Measured properties

Cs2CuCl4 (I4/mmm, tetragonal layered, in the basal plane, 2 K) | lab-measured | saturation moment per atom 0.1557 μB
Fe3P (I-4) | lab-measured | saturation moment per atom 1.381 μB
LaMn0.85Ni0.15O3 (Pnma, 5 K) | lab-measured | saturation moment per atom 0.692 μB
YFe9.5Mo2.5 (I4/mmm, 5 K) | lab-measured | saturation moment per atom 0.6538 μB
YCo12B6 (R-3m) | lab-measured | saturation moment per atom 0.2837 μB
Ba2FeMoO6 (Fm-3m, powder) | lab-measured | saturation moment per atom 0.36 μB
Sr2FeMoO6 (I4/m, powder, B-site ordered double perovskite, 5 K) | lab-measured | saturation moment per atom 0.35 μB
FeMnCoGe (F-43m, polycrystal, 5 K) | lab-measured | saturation moment per atom 1.02 μB
EuFe1.25Ru0.75As2 (I4/mmm, 2 K) | lab-measured | saturation moment per atom 1.374 μB
GdRuSi (P4/nmm) | lab-measured | saturation moment per atom 2.133 μB
CoPt (P4/mmm) | lab-measured | saturation moment per atom 1.2 μB
Pd2MnSb (Fm-3m, powder) | lab-measured | saturation moment per atom 1.1 μB
AlFe2B2 (Cmmm, powder, orthorhombic AlFe2B2 type) | lab-measured | saturation moment per atom 0.5 μB
CrGeTe3 (R-3, layered van der Waals honeycomb, 2 K) | lab-measured | saturation moment per atom 0.6 μB
UTeSe (Pnma) | lab-measured | saturation moment per atom 0.54 μB
GdN (Fm-3m, film, rocksalt, 4 K) | lab-measured | saturation moment per atom 3.2 μB
YMn6Sn4.14Ge1.86 (P6/mmm, along c, 1.8 K) | lab-measured | saturation moment per atom 0.9385 μB
Co2MnSi (Fm-3m, L2_1 full Heusler, 100 K) | lab-measured | saturation moment per atom 1.248 μB
Fe2CrO4 (Fd-3m, film, 50 K) | lab-measured | saturation moment per atom 0.3143 μB
DyMn4Cr2Sn6 (P6/mmm, 4.2 K) | lab-measured | saturation moment per atom 0.03846 μB
Co2MnSi (Fm-3m, L2_1 Heusler, 5 K) | lab-measured | saturation moment per atom 1.242 μB
YTiO3 (Pnma, orthorhombic GdFeO3-type perovskite) | lab-measured | saturation moment per atom 0.16 μB
EuGa4 (I4/mmm) | lab-measured | saturation moment per atom 1.38 μB
HfCo2Sn (Fm-3m, polycrystal) | lab-measured | saturation moment per atom 0.5025 μB